Laboratory data

InAs (F-43m, zinc blende): linear change of band gap with Bi content, dE/dx, in InAs1-xBix | lab-measured | value -55 meV/at.% Bi